Lu0.5Dy0.5VO4 possesses a bandgap of around 3.64 eV.

The accepted value for the bandgap of LuFe₂O₄ is about 0.5 eV.

LuAu is a metal, with no bandgap.

LuFeO₃ has a 2.06 eV bandgap.

LuGe₂ has a bandgap of 0 eV. It is a metal.

Li0.5Ag0.5GaSe2 possesses a bandgap of 2.2 eV.